compound	value (experimental) [eV per % O]
ZnSe (F-43m, 295 K): Approximate decrease of the band gap of ZnSe1-xOx at 295 K for each 1% of Se replaced by O, for x from 0 to 0.0135 (positive means the gap narrows)	0.1